The forbidden gap in Cs2UCl6 amounts to around 3.17 eV. For Cs2HgGe3S8, $E_g$ = 3.27 eV. CsPbBr1.5Cl1.5's forbidden gap is approximately 2.72 eV. Another example is CsInTe2, with a forbidden gap of approximately 2.16 eV. CsCu2Br3 is a wide-gap material with a forbidden gap of 3.89 eV. For CsEuCl3, $E_g$ = 2.91 eV.